Reported measurements

Q: What unit cell has been measured for Zr4Pd2O (Fd-3m)?
A: a = 12.453 Å, 17.24 Å³ per atom.

Task: give the experimental result for NaH6CN2ClO2 (Pmn21, 117 K).
Answer: unit cell a = 17.3 Å, b = 6.437 Å, c = 5.174 Å, 11.08 Å³ per atom